Tl2TeI6 is known to have a band gap of 1.47 eV. $E_g$(Pu2TeO2) = 0.65 eV.